Values from experiment

Experiments find that Ba2PbO4 (I4/mmm, powder, tetragonal) has a band gap of 1.7 eV.

Experiment gives GaAs0.84Sb0.16 (F-43m, nanostructure, zinc blende, micro-photoluminescence, 300 K) a band gap of 1.09 eV.

Experiment gives Ti0.938Mg0.062O2 (I41/amd, nanostructure, diffuse reflectance) a band gap of 3.06 eV.

Experiment gives TiS3 (P21/m, optical absorption) a band gap of 1.07 eV.

Experiments find that LiI (Fm-3m) has a band gap of 6.4 eV.

Experiments find that ZrSe3 (P21/m, optical absorption, 295 K) has a band gap of 1.1 eV.

Experiment gives Ti0.988V0.012O2 (I41/amd, doped, anatase, spectroscopic ellipsometry) a band gap of 2.94 eV.

Experiments find that K2Mg0.5Zn2.5Se4 (P2/c, diffuse reflectance) has a band gap of 3.06 eV.

Experiments find that K2Zn3Se4 (P2/c, powder, diffuse reflectance) has a band gap of 3.0 eV.

Experiments find that Mg(ScS2)2 (Fd-3m, powder, optical, 300 K) has a band gap of 3.0 eV.

Experiment gives Mg3Sb1.4Bi0.6 (P-3m1, trigonal La2O3-type, FTIR spectroscopy with Kramers-Kronig analysis, 300 K) a band gap of 0.27 eV.

Experiment gives CuGa0.5Cr0.5O2 (R-3m, rhombohedral delafossite, UV-Vis transmittance, 10 K) a band gap of 2.86 eV.